| Compound | Eg (eV) |
|---|---|
| LaPt₂ | 0 |
| CePt | 0 |